For Y3GaS6, $E_g$ = 2.88 eV. Tl2Ge2S5 is a semiconductor with a band gap of approximately 2.6 eV. The band gap of SbSBr is approximately 2.22 eV. The band gap in Cr2S3 amounts to 0.9 eV. How wide is the band gap in CsCdAuS2? It's approximately 3.06 eV. The accepted value for the band gap of GdSF is around 2.53 eV. HgSO4 is a wide-gap material. Its band gap is approximately 4.13 eV. For LaS0.254Se0.746F, $E_g$ = 2.28 eV. Na2Ga2GeS6's band gap is 3.29 eV. The band gap in CrAg(PS3)2 amounts to about 1.32 eV.